Laboratory data

Experiment gives NdVO4 (I41/amd, roughly, of the absorption edge, by optical absorption, on a single crystal) a pressure slope of the gap of 9 meV/GPa.